Reported measurements

Measurements on ZnP2 (P43212, by ultrasound, on a single crystal) yield an elastic constant C11 of 102.1 GPa. Measurements on Ca0.96Na0.02Mg0.93Fe0.03Cr0.02Si2O6 (C2/c, 298 K) yield an elastic constant C11 of 228.1 GPa. Measurements on ZrC0.94 (Fm-3m) yield an elastic constant C11 of 472 GPa. Measurements on AlN (P63mc, film) yield an elastic constant C11 of 404 GPa. By experiment, one obtains for UCoAl (P-62m, hexagonal ZrNiAl-type, 200 K) an elastic constant C11 of 138 GPa. Measurements on InSb (F-43m, 300 K) yield an elastic constant C11 of 66.7 GPa. Measurements on CuCl (F-43m, 300 K) yield an elastic constant C11 of 45.4 GPa. Measurements on KF (Fm-3m, 300 K) yield an elastic constant C11 of 64.9 GPa. Measurements on CsBr (Pm-3m, at 4.2 K, on a single crystal) yield an elastic constant C11 of 34.4 GPa. Measurements on AgI (P63mc, 295 K) yield an elastic constant C11 of 29.3 GPa. By experiment, one obtains for BaTiO3 (P4mm) an elastic constant C11 of 222 GPa. Measurements on SrBrF (P4/nmm) yield an elastic constant C11 of 88.7 GPa. By experiment, one obtains for SnO2 (P42/mnm) an elastic constant C11 of 261.7 GPa. By experiment, one obtains for Bi2Te3 (R-3m, 280 K) an elastic constant C11 of 68.5 GPa. By experiment, one obtains for ZrW2O8 (P213, alpha, cubic, 300 K) an elastic constant C11 of 128.4 GPa. Measurements on ZnO (P63mc, 300 K) yield an elastic constant C11 of 209.7 GPa.